Cs(SbS2)2
Band gap: 2.05 eV

CsCuTeS3
Band gap: 2.15 eV

CsGaS3
Band gap: 2.78 eV

Cs2Sn2Br3I3
Band gap: 1.56 eV

CsTi0.5W1.5O6
Band gap: 3.5 eV

CsInTe2
Band gap: 2.16 eV